The accepted value for the band gap of In0.14Ga0.86Sb is around 0.55 eV. Tl2InGaTe4 is a semiconductor whose band gap is 0.88 eV. The band gap of ZnIn2S4 (hexagonal) is about 2.29 eV. LaIn3 is a metal (E_g = 0 eV). For Li2In2SiS6, the band gap is approximately 3.61 eV. Eu3In2P4 has a 0.5 eV band gap.